| Compound | Band gap (eV) |
|---|---|
| BiMnVO5 | 1.8 |
| Ti0.9532V0.0468O2 | 3.12 |
| LaVO4 | 3.5 |
| V3AsN | 0 |
| V3Pt | 0 |
| Bi0.6Dy0.4VO4 | 2.62 |
| V3Sb2 | 0 |
| ScV0.5P0.5O4 | 3.46 |
| V4O7 | 0.15 |
| VS4 | 1.0 |